La2NiGe3
Energy gap: 0 eV

La5Cu6O4S7
Energy gap: 2.0 eV

LaOs4Sb12
Energy gap: 0 eV

LaRhSi3
Energy gap: 0 eV

La2O3
Energy gap: 6.0 eV

LaNbO4
Energy gap: 4.35 eV

La2Te3
Energy gap: 1.4 eV

LaRhSn
Energy gap: 0 eV

La7Ni3
Energy gap: 0 eV

LaS
Energy gap: 0 eV